Laboratory data

formula & method & band gap [eV] \\
\hline
Sn0.31Ge0.69Se (Pnma, nanostructure, diffuse reflectance) & experiment & 1.1 \\
AlAs0.08Sb0.92 (F-43m, film, Indirect X band-edge photoluminescence peak, 0 K) & experiment & 1.6 \\
NdNiO3 (P21/c, insulating perovskite, optical measurement) & experiment & 0.2 \\
BiOBr (P4/nmm, film, tetragonal layered BiOX, UV-vis transmission) & experiment & 2.7 \\
CaTi4(CuO4)3 (Im-3, powder, optical absorption at room temperature) & experiment & 1.6 \\
InSe (P63/mmc, optical absorption, 300 K) & experiment & 1.3 \\
CuGa0.28In0.72Se2 (I-42d, absorption edge from reflectance and transmittance) & experiment & 1.2 \\
Ba5In4Te4S7 (Imm2, optical absorption edge) & experiment & 2.1 \\
SnS (Pnma, orthorhombic (GeS-type, Pnma), optical absorption, 300 K) & experiment & 1.1 \\
AgI (P63mc) & experiment & 2.8 \\
SrIn2O4 (Pnma, powder, orthorhombic, UV-vis diffuse reflectance) & experiment & 3.8 \\
GaSe (P-6m2, band-edge photoluminescence peak) & experiment & 2.0 \\
K3Ta2S11 (P21/c, powder, diffuse reflectance) & experiment & 2.2 \\
Ga0.95Co0.05N (P63mc, nanostructure, cathodoluminescence, 20 K) & experiment & 3.5 \\
K2Ti4O9 (C2/m, optical absorption edge) & experiment & 3.5 \\
Si0.059Ge0.926Sn0.015 (Fd-3m, diamond-type random alloy, photoluminescence, 293 K) & experiment & 0.7 \\
BiSeI (Pnma, film, band-edge photoluminescence peak at room temperature) & experiment & 1.4 \\
NaRhO2 (R-3m, UV-vis diffuse reflectance, 298 K) & experiment & 1.8 \\
Al2O3 (R-3c, XPS valence edge plus core-level electron energy loss onset) & experiment & 9.6 \\
Ga2HgS4 (I-4) & experiment & 2.8 \\
SiC (P63mc, 4-layer polytype, optical) & experiment & 3.3 \\
CuCSNI0.04 (R3m, 3-layer polytype, film, optical absorption edge) & experiment & 4.0 \\
In2Cu0.9AgTe4 (I-42d, powder optical absorption, 295 K) & experiment & 0.9 \\
BaSi2 (Pnma, diffuse reflectance) & experiment & 1.2 \\